The bandgap is 0 eV for ZrGeTe and 1.59 eV for Cu2GeS3.